The band gap of PbSbO2I is 2.48 eV. How wide is the band gap in RbPb2Cl5? It's approximately 4.83 eV. The valence and conduction bands of lead bismuth niobate are separated by 2.88 eV. What is the band gap of Pb2As2S5? It is 1.64 eV. The band gap in SnPbO3 amounts to about 2.8 eV. With a band gap of about 1.7 eV, lead dioxide is a semiconductor. Pb3Y is metallic, so its band gap is 0 eV. What is the band gap of Pb14As6S23? It is about 1.38 eV. Pb0.97Ge0.03Se (E_g = 0.25 eV) is a narrow-gap material. Take the band gap of PbGa2GeS6 to be 2.37 eV.